Table 8. Band-gap energy of some solids
Material	E_g (eV)
Na₂Te₃Mo₃O₁₆	2.95
Cs₂Nb₄O₁₁	3.7
LaO	0
Sr₂InSbO₆	4.2
Ba₃In₂Cu₂S₂O₅	1.77
CuNb₃O₈	1.3
LiNb₃O₈	3.71
Sc₂O₃	6.0
Ca₂Ge₇O₁₆	5.5
Rb₃Ti₃P₅O₂₀	3.54